Potassium calcium niobate (KCa2Nb3O10) is characterized by a band gap of around 3.5 eV. The accepted value for the band gap of Rb3Na(MoO4)2 is 4.84 eV.